Values from experiment

## Mo (Im-3m): Pt content up to which the cubic lattice parameter of bcc Mo is reported unchanged (neither expansion nor contraction) when Pt is dissolved in it
Experimental results
value: 12 at.% Pt